The energy gap is 1.8 eV for ZnCe₆Si₂S₁₄, 0.78 eV for Mg₂Si, 1.78 eV for Cu1.95Zn1.00Ge0.37Si0.64Se4 and 1.12 eV for Si.